With a bandgap of 2.09 eV, B4.3C is a semiconductor.

Nb₆C₅ has no bandgap: it is a metal.

The conduction band of CF0.5 lies 2.2 eV above its valence band.

What is the bandgap of chromium germanium carbide? It has none, as it is a metal.